BiB2O4(OH)
Energy gap: 4.28 eV

titanium monoboride
Energy gap: 0 eV

Ca3B6Rh8
Energy gap: 0 eV

YSeBO2
Energy gap: 3.45 eV